Reported measurements

formula	value (experimental) [K/GPa]
NbSe2 (P63/mmc): Slope dTc/dP of the superconducting transition temperature of 2H-NbSe2 under quasi-hydrostatic pressure from 10.5 to 19 GPa; negative means Tc falls with pressure	-0.1
CeAlGe (I41md): Slope of the antiferromagnetic ordering (Néel) temperature of CeAlGe with hydrostatic pressure (not uniaxial stress), up to 2.4 GPa, in the second of two crystals; positive means that TN, about 5 K at ambient pressure, rises on compression	0.48
BaTiO3 (P63/mmc, 6-layer polytype): Rate at which the hexagonal-to-orthorhombic transition temperature of hexagonal BaTiO3 (222 K at ambient pressure) falls under hydrostatic pressure (not biaxial strain); positive means a decrease on compression	34
GdMgAu (P-62m, polycrystal): change of the Néel temperature with hydrostatic pressure	0.8
NaV2O5 (Pmmn): Average pressure slope dTc/dP, below 1 GPa, of the magnetic (spin-gap, spin-Peierls-like) transition temperature, which is about 34 K at zero pressure; negative means that pressure lowers Tc	-10
Ba2FeMoO6 (Fm-3m, polycrystal): Slope dTc/dP of the Curie temperature (ferrimagnetic order) with hydrostatic pressure up to about 1 GPa; positive means Tc rises under compression (linearly, from 327.7 K to 346.0 K)	18